Co3In2S2 (R-3m, powder, 295 K) | experimental | unit cell a = 5.318 Å, c = 13.665 Å
AgBiSe2 (Fm-3m, 295 K) | experimental | unit cell a = 5.827 Å
BaBeF4 (Pnma, powder) | experimental | unit cell a = 8.859 Å, b = 5.327 Å, c = 7.049 Å
GeS0.39Se0.61 (Pnma) | experimental | unit cell b = 3.75 Å
ZnSnAs2 (I-42d) | experimental | unit cell a = 5.851 Å, c = 11.702 Å, 25.04 Å³ per atom
TmVO4 (I41/amd) | experimental | unit cell a = 7 Å, c = 6.2 Å, 12.66 Å³ per atom
Eu8Ga16Ge30 (Pm-3n, ceramic, type-I clathrate) | experimental | unit cell a = 10.711 Å
TiFeBi0.9Nd0.1PbO6 (P4mm, 295 K) | experimental | unit cell a = 3.862 Å, c = 4.317 Å